Experimental results

formula & method & value [at% Ag] \\
\hline
BiSe (P-3m1, polycrystal, 773 K): Solid solubility limit of Ag in BiSe at 773 K: the approximate Ag content, in atomic percent of all atoms, of the BiSe phase in equilibrium with AgBiSe2 (four alloys gave 2.0 to 4.9 at%; the site Ag occupies was not determined) & experiment & 3 \\